| Material | Band gap (eV) |
|---|---|
| Nb3Ge | 0 |
| KGaGeSe4 | 2.32 |
| BaCu2Ge0.3Sn0.7Se4 | 1.57 |
| Cs2SnGeBr6 | 1.9 |
| Na8Eu2(Ge2S6)2 | 2.15 |
| Li0.95Zn0.05Ge1.95Ga0.05N3 | 3.81 |
| Cu0.665Ga0.635Ge0.36S2 | 2.28 |
| GeI2 | 2.59 |
| BaGe2 | 1.0 |
| Cu2CdGeSe4 | 1.2 |